UFe4P12 has a 0.05 eV gap. UPS is metallic, so its gap is 0 eV.